What is the band gap of SrSn(PO₄)₂? It is 3.76 eV.

Sr₃Sc₂Cu₂Se₂O₅ ($E_g$ = 2.9 eV) is a semiconductor.